Li0.8Zn0.2Ge1.8Ga0.2N3
Bandgap: 3.54 eV

CuGe2P3
Bandgap: 0.9 eV

iron germanide (FeGe)
Bandgap: 0 eV

Ge0.946Sn0.054
Bandgap: 0.61 eV

K10Zn4Ge4S17
Bandgap: 3.34 eV

Cs2CdGe3Se8
Bandgap: 2.49 eV